Laboratory data

| formula | Néel temperature [K], measured |
|---|---|
| CeGaPt (Pnma, on a single crystal) | 3.5 |
| EuMnBi2 (I4/mmm, roughly, of the Mn moments, by magnetic susceptibility, on a single crystal, for Mn) | 315 |
| Ca3Ru2O7 (Cmc21, by magnetometry, on a single crystal) | 56 |
| CsFe(MoO4)2 (P-3) | 4.5 |
| EuSi2Au2 (I4/mmm, by Mössbauer spectroscopy) | 6.5 |
| K2MnS2 (Ibam, give or take 2, heat capacity shows two transitions, at 16 and 18 K, by neutron diffraction, on a powder) | 16 |
| MgO6OsSr2 (I4/m) | 110 |
| CuRh2O4 (I41/amd, of the Cu moments, by heat capacity, on a polycrystal, for Cu) | 23.5 |
| MnH2Cl2O (Pnma, from the heat capacity) | 2.18 |
| Li3Ni2SbO6 (C2/m, on a powder) | 15 |
| PrCuSi (P63/mmc, by magnetic susceptibility) | 5.1 |
| CsCo2Se2 (I4/mmm, by neutron diffraction, on a single crystal) | 78.1 |
| LiFe2F6 (P42nm, by neutron diffraction, on a powder) | 105 |
| HoInAu (P-62m, from the magnetisation, on a polycrystal) | 4.8 |
| CeRh2Si2 (I4/mmm, from a cusp in the magnetisation, on a single crystal) | 36 |
| Tb4PtGa12 (Im-3m, by magnetic measurements, on a single crystal) | 12 |
| SrCr2As2 (I4/mmm, by neutron diffraction, on a polycrystal) | 590 |
| DySi2Ru2 (I4/mmm, of the Dy moments, from magnetisation, specific heat and resistivity, on a single crystal and a polycrystal, for Dy) | 29 |
| Mn2SiSe4 (Pnma, by magnetic susceptibility, on a polycrystal) | 65.5 |
| DyFe4Ge2 (P42/mnm, by magnetisation and heat capacity, on a polycrystal) | 62 |
| GdNiAl4 (Cmcm, of the Gd moments, by magnetisation and specific heat, for Gd) | 24.7 |
| SbCrS3 (Pnma, roughly, by magnetic susceptibility, on a powder) | 90 |
| Sm2Ti2O7 (Fd-3m, by heat capacity, on a single crystal) | 0.35 |
| BaPr2MnS5 (I4/mcm, of the Mn moments, by magnetic susceptibility and specific heat, on a polycrystal, for Mn) | 64.5 |